Rh3La7
Forbidden gap: 0 eV

LiRh
Forbidden gap: 0 eV

InRh2U2
Forbidden gap: 0 eV

Sc3Rh
Forbidden gap: 0 eV

RhTeCl
Forbidden gap: 0.7 eV

Rh2S3
Forbidden gap: 0.8 eV

ErB4Rh4
Forbidden gap: 0 eV

BaRh2
Forbidden gap: 0 eV

LaRhO3
Forbidden gap: 1.6 eV

NaRhO2
Forbidden gap: 1.8 eV